Experimental results

compound & method & Sommerfeld coefficient [mJ/(mol K²)] \\
\hline
CaRuO3 (Pnma, from the specific heat) & experiment & 73 \\
GePtYb (Pnma, in the ferromagnetic state, from the specific heat, on a single crystal) & experiment & 209 \\
Nb2Se3 (P21/m, by relaxation calorimetry, on a flux-grown single crystal) & experiment & 10 \\
CeCoGe2 (Cmcm, roughly, with about 4% of the cobalt missing, below 10 K, from the heat capacity, on a single crystal) & experiment & 120 \\
CeOs4Sb12 (Im-3, roughly, from the specific heat, on single crystals) & experiment & 92 \\
TlBi2 (P6/mmm, below 4 K, by relaxation calorimetry, on a polycrystal) & experiment & 8.6 \\
Pd2SnU2 (P4/mbm, from the specific heat) & experiment & 203 \\
CaIrSi3 (I4mm, from 0.35 to 5 K, by heat capacity, on single crystals) & experiment & 6.6 \\